Table 7. Bandgap of some solids
Material	E_g (eV)
LiAlSe₂	3.6
Cr₂AlC	0
TiAl	0
AlH₃	3.72